Y0.796Sc0.199Eu0.005PO4 (I41/amd, extrapolated onset of VUV luminescence excitation spectrum, 300 K) | lab-measured | optical gap 6.73 eV
Ge2Sb2Te5 (P-3m1, optical measurement) | lab-measured | optical gap 0.57 eV
WS1.87Se0.31 (P-6m2, 1 layer, A exciton absorption peak) | lab-measured | optical gap 1.93 eV
SnS1.25Se0.75 (P-3m1, piezoreflectance, 300 K) | lab-measured | optical gap 1.71 eV
BN (P-6m2, an indirect exciton, at 6 K, by photoluminescence, on a carbon-doped crystal) | lab-measured | optical gap 6.03 eV
Y0.99Bi0.01VO4 (I41/amd, inflection point of the photoluminescence excitation edge (Bi-V charge transfer), 295 K) | lab-measured | optical gap 3.49 eV
MoS0.42Se1.58 (P63/mmc, monolayer, single-layer random alloy, temperature-dependent photoluminescence with O'Donnell fit, 0 K) | lab-measured | optical gap 1.7 eV
SrIBr (Pnma, exciton feature in the excitation spectrum of self-trapped exciton luminescence, 78 K) | lab-measured | optical gap 5.7 eV